lanthanum tetraboride (LaB4)
Band gap: 0 eV

iron tetraboride
Band gap: 0 eV

holmium dodecaboride
Band gap: 0 eV

LuOs3B2
Band gap: 0 eV